It takes 1.66 eV to lift an electron across the band gap of HfS1.2Se0.8.

What is the band gap of HfZr2? It has none, as it is a metal.